| Crystal | Band gap (eV) |
|---|---|
| Sr₂CdGe₂OS₆ | 3.13 |
| Ni₃S₂ | 0 |
| ZnYb₂S₄ | 2.5 |
| Ba₂FeBiS₅ | 1.28 |
| Sn₃Se₅S | 1.41 |
| CsCuZrS₃ | 1.42 |
| SnSe0.87S0.1I0.03 | 0.93 |
| Cu3NbS3.2Se0.8 | 2.43 |
| FePS | 0.25 |
| Ag₂SO₄ | 3.86 |